[measured] USbTe (P4/nmm, 2 K): saturation moment per atom = 0.6433 μB